How wide is the band gap in CuInSnSe4? It's 0.71 eV.

Cu2Sn0.5Si0.5S3 is a semiconductor whose band gap is approximately 1.4 eV.

The band gap of BaSn2S5 is approximately 2.35 eV.

LaRuSn3 has a band gap of 0 eV. It is a metal.

Tin telluride (SnTe) is characterized by a band gap of 0.18 eV.

Another example is Tl0.8In0.8Sn0.2Se2, with a band gap of 1.79 eV.